CuTeCl is characterized by a band gap of 1.4 eV.

For MgTe, the band gap is about 3.5 eV.

Ag2SnTe3 is a narrow-gap material whose band gap is 0.08 eV.

The accepted value for the band gap of Ca2CdTeO6 is about 3.9 eV.

Take the band gap of Ga2Te3 to be approximately 1.1 eV.

GdTe has no band gap: it is a metal.